Sr1.31Pb0.69GeSe4
Band gap: 1.65 eV

Sr3Sc2Ag2Se2O5
Band gap: 2.4 eV

SrGeOSe2
Band gap: 3.16 eV

Sr2ZnO2Cl2
Band gap: 3.66 eV

Sr2ZnCu2(SO)2
Band gap: 2.7 eV

Sr4Ta2O9
Band gap: 4.81 eV

Li2SrGeS4
Band gap: 3.75 eV

Ba0.5Sr0.5Nb2O6
Band gap: 3.4 eV

Sr2SnS5
Band gap: 2.38 eV

strontium aluminate (SrAl2O4)
Band gap: 6.5 eV